Gap
- cadmium phosphide: 0.55 eV
- CaCd2P2: 1.58 eV
- CdSc2S4: 2.3 eV
- cadmium(II) oxide: 0.84 eV
- cadmium: 0 eV
- cadmium(II) bromide: 4.5 eV
- Zn0.07Cd0.93S: 2.5 eV
- SrCdGeS4: 2.6 eV
- CsCdYSe3: 2.54 eV
- Li2CdGeS4: 3.15 eV